| Material | Eg (eV) |
|---|---|
| Cs3Bi2Br4.48Cl4.52 | 2.78 |
| BiOBr0.625I0.375 | 1.84 |
| BiSnSbO6 | 2.83 |
| Cs3Bi2Br6.75Cl2.25 | 2.67 |